Table 2. Bandgap of some solids
Material	$E_g$ (eV)
CuInGeSe₄	1.26
CuGaSSe	2.08